Take the gap of SmHfO2N to be 2.85 eV.

The accepted value for the gap of Zn0.24Ga0.76N0.76O0.24 is 2.78 eV.

Calcium niobium oxynitride is a semiconductor. Its gap is 2.0 eV.

The gap in lithium zinc nitride (LiZnN) amounts to 1.98 eV.

For ZnGeGaN3, the gap is about 3.03 eV.

Take the gap of Li3SrMnN3 to be 1.11 eV.